Cu2ZnSn0.8Si0.2Se4 is a semiconductor. Its bandgap is 1.3 eV.

The bandgap of Cu1.93Zn0.98Si1.03Se4 (2.22 eV) is narrower than that of Ce₃Br(SiS₄)₂ (2.82 eV).

Magnesium silicon nitride (MgSiN₂) is known to have a bandgap of about 5.6 eV.

CoNb₄Si has a bandgap of 0 eV. It is a metal.

How wide is the bandgap in SrSi₆N₈? It's around 3.6 eV.